| Crystal | Band gap (eV) |
|---|---|
| BaZr0.84Fe0.16O3 | 3.0 |
| Bi1.5Sb0.5YO4Cl | 2.1 |
| lithium gallate | 5.6 |
| Gd2SO2 | 4.6 |